The valence and conduction bands of Ba0.75Sr1.25ZnWO6 are separated by about 3.58 eV. Li2TiTeO6 is known to have a forbidden gap of about 3.67 eV. The forbidden gap is 3.9 eV in Pb2WO5 (C2/m), against 2.45 eV in Na2FeH4C5(N2O)3. Ba3Sc0.5In1.5O5Cu2S2 has a forbidden gap of 2.09 eV. LaBiFe2O6 is known to have a forbidden gap of around 2.17 eV.